Table 4. Bandgap of some solids
Material	Eg (eV)
ruthenium disulfide (RuS2)	1.3
ruthenia	0
Ru2Y	0
lithium ruthenate	0.11
CeRu2Si2	0
ruthenium monosilicide	0.26
Ru2Zr	0
RuGa2	0.42
LaRuSi3	0
Cr5Ru3	0